With a band gap of about 4.1 eV, SrS is a wide-gap material.

$E_g$(Cu2SrSiS4) = 3.04 eV.

It takes about 4.18 eV to lift an electron across the band gap of SrNb2O6.

Na2SrGeS4 is characterized by a band gap of 3.8 eV.

Sr3MgSi2O8 exhibits a band gap of 5.96 eV.

What is the band gap of Sr1.31Pb0.69GeSe4? It is 1.65 eV.

BaSrTa2(NO2)2 ($E_g$ = 1.95 eV) is a semiconductor.

$E_g$(Ba0.75Sr1.25ZnWO6) = 3.58 eV.

The band gap of SrOs4Sb12 is 0 eV, as it is metallic.

SrNi2As2 is metallic, so its band gap is 0 eV.